Pb3Nb2O8's band gap is about 2.72 eV.

YCuOSe is a semiconductor. Its band gap is 2.58 eV.